Researchers measured Sr2ScFeO5 (Ima2, powder, 295 K) and found that its unit cell is a = 15.277 Å, b = 5.896 Å, c = 5.721 Å. Researchers measured KCu3AgMo4O16 (P21/c) and found that its unit cell is 14.58 Å³ per atom. Researchers measured KBO2 (R-3c) and found that its unit cell is a = 12.76 Å, c = 7.316 Å, 14.33 Å³ per atom. When Ta3I7 (Cmce) is measured, the unit cell is a = 15 Å, b = 14.445 Å, c = 12.505 Å, 33.87 Å³ per atom. Researchers measured Ag2NiAlF7 (Imma, powder) and found that its unit cell is a = 7.21 Å, b = 10.139 Å, c = 7.564 Å. Researchers measured CeCo2As2 (I4/mmm, powder, 295 K) and found that its unit cell is a = 4.026 Å, c = 10.216 Å. When Li4Ti5O12 (Fd-3m, powder, spinel Li[Li1/3Ti5/3]O4) is measured, the unit cell is a = 8.359 Å. Researchers measured TmH9C5N2O8 (C2221, 296 K) and found that its unit cell is a = 6.638 Å, b = 18.295 Å, c = 8.406 Å, 10.21 Å³ per atom. Researchers measured Na2LiYSi6O15 (Cmce) and found that its unit cell is a = 14.505 Å, b = 17.596 Å, c = 10.375 Å, 13.24 Å³ per atom. Researchers measured C9H4Cl3IO (P-1, 296 K) and found that its unit cell is 15.76 Å³ per atom. When Gd3ReO7 (C2/m, monoclinic polymorph, 300 K) is measured, the unit cell is a = 12.635 Å, b = 5.662 Å, c = 8.585 Å. Researchers measured SmAl3Pd2 (P6/mmm) and found that its unit cell is a = 5.413 Å, c = 4.2 Å, 17.76 Å³ per atom. When Ce2Co5B2 (P63/mmc) is measured, the unit cell is a = 5.06 Å, c = 20.43 Å, 12.58 Å³ per atom. Researchers measured GdB4 (P4/mbm, powder, 295 K) and found that its unit cell is a = 7.145 Å, c = 4.048 Å. Researchers measured Na0.968Ca0.032Al0.968Mg0.032Si2O6 (C2/c) and found that its unit cell is a = 9.439 Å, b = 8.583 Å, c = 5.228 Å. When NaAgIn2GeS6 (Cc, 293 K) is measured, the unit cell is a = 12.076 Å. Researchers measured BC2N (Fd-3m) and found that its unit cell is a = 3.642 Å. Researchers measured C3HON3 (P21/c, 100 K) and found that its unit cell is 10.51 Å³ per atom. When CsUNbO6 (P21/c) is measured, the unit cell is 18.50 Å³ per atom. When NdAu3Al7 (R-3c, 295 K) is measured, the unit cell is c = 21.044 Å. Researchers measured PuRh2 (Fd-3m) and found that its unit cell is a = 7.488 Å, 17.49 Å³ per atom. When Sc1.95Cr0.05Si2O7 (C2/m, 295 K) is measured, the unit cell is a = 6.496 Å, b = 8.494 Å, c = 4.675 Å. Researchers measured Nb0.80Pb0.20 (Im-3m, film) and found that its unit cell is a = 3.348 Å. When LaCd (Pm-3m) is measured, the unit cell is a = 3.9 Å, 29.66 Å³ per atom.